Reported measurements

Experiment gives Y4Nb3O12 (Fd-3m, powder, 298 K) a unit cell of a = 10.328 Å.
Experiments find that Si3Bi4O12 (I-43d) has a unit cell of a = 10.278 Å, 14.28 Å³ per atom.
Experiments find that Bi1.68Sb0.27S3.05 (Pnma) has a unit cell of a = 11.24 Å, b = 3.95 Å, c = 11.14 Å.
Experiment gives ScF3 (P6/mmm, 305 K) a unit cell of a = 7.816 Å, c = 4.011 Å, 17.69 Å³ per atom.
Experiment gives MoF5 (C2/m, powder, 293 K) a unit cell of a = 9.65 Å, b = 14.245 Å, c = 5.31 Å.
Experiments find that K2PtCl6 (Fm-3m, 98 K) has a unit cell of a = 9.678 Å, 25.18 Å³ per atom.
Experiments find that Bi2Te3 (R-3m) has a unit cell of a = 4.369 Å, c = 30.423 Å, 33.52 Å³ per atom.
Experiment gives Bi2WO6 (Aea2, nanostructure) a unit cell of c = 5.459 Å.
Experiments find that TiS2 (P-3m1, powder) has a unit cell of a = 3.409 Å, c = 5.703 Å.
Experiments find that TaPdTe5 (Cmcm, layered orthorhombic, 296.02 K) has a unit cell of a = 3.693 Å, b = 13.274 Å, c = 15.602 Å.
Experiment gives CsSnCl3 (P21/c) a unit cell of 34.30 Å³ per atom.
Experiment gives YbNiAs (P63/mmc) a unit cell of a = 4.019 Å, c = 14.885 Å.
Experiments find that LaCrO3 (Pnma) has a unit cell of a = 5.486 Å, b = 7.768 Å, c = 5.525 Å, 11.77 Å³ per atom.
Experiment gives InBO3 (R-3c, 296 K) a unit cell of a = 4.822 Å, c = 15.438 Å, 10.36 Å³ per atom.
Experiment gives GeH4 (P212121, powder, 5 K) a unit cell of a = 7.356 Å, b = 8.159 Å, c = 4.539 Å.
Experiment gives Ca0.7Eu0.3ZrO3 (Pnma, 300 K) a unit cell of a = 5.776 Å, b = 8.079 Å, c = 5.659 Å.